CoP2 possesses a band gap of 0.34 eV. CoTa2O6 is a wide-gap material with a band gap of 3.22 eV. CoU6 has no band gap: it is a metal. Co9S8 is a metal (E_g = 0 eV). CoAs2 and La2Co2Se2O3 have band gaps of 0.35 and 1.4 eV, respectively. LuCo2 is a metal (E_g = 0 eV). UCo2 has no band gap: it is a metal. Take the band gap of Cs2NaBiCl6 to be about 3.42 eV. What is the band gap of Nb3Cl8? It is 1.12 eV.